Experimental results

composition & method & bulk modulus [GPa] \\
\hline
Sn (Fd-3m, diamond cubic (alpha)) & experiment & 43 \\